Rb₂TeI₆ has a band gap of 1.43 eV.

BiI is characterized by a band gap of approximately 0.14 eV.

The band gap of Bi₄ClI₃O₄ is 1.81 eV.

Cu₂I₂Se₆ possesses a band gap of 1.95 eV.

I possesses a band gap of about 1.3 eV.

Sb₅O₇I has a 3.3 eV band gap.

$E_g$(AgBr0.75I0.25) = 2.45 eV.

Sc(IO₃)₃ is a wide-gap material whose band gap is about 4.52 eV.

What is the band gap of LaI₃? It is 3.3 eV.

Hg₃AsSe₄I is characterized by a band gap of around 2.13 eV.